The gap of Ca2Al3Si4 is 0 eV, as it is metallic.

Ho2Al3Si2 is a metal (Eg = 0 eV).

Ti3Al is a metal, with no gap.

CePdAl3 is a metal (Eg = 0 eV).